Bandgap
- Li₂PbSiS₄: 2.51 eV
- PbGd₂Te₄: 0.46 eV
- Pb3.0SBr1.2I2.8: 2.26 eV
- Pb: 0 eV
- PbBi₂Te₄: 0.2 eV
- La₃Rh₄Pb₁₃: 0 eV